The accepted value for the band gap of Sm2Mn3Sb4S12 is 1.5 eV.

Cu2.05Mn0.98Sn0.99Se4 is a semiconductor with a band gap of about 1.21 eV.

UMn2Ge2 has a band gap of 0 eV. It is a metal.

The band gap of MnO is approximately 3.6 eV.

The accepted value for the band gap of BiMn2O5 is around 1.2 eV.

With a band gap of approximately 3.44 eV, CaMnGe2O6 is a wide-gap material.

Rb2MnP2Se6 is a semiconductor with a band gap of 2.41 eV.

The band gap of BiMnO3 (0.9 eV) is narrower than that of HoMnO3 (1.35 eV).

The band gap of Mn3Pt is 0 eV, as it is metallic.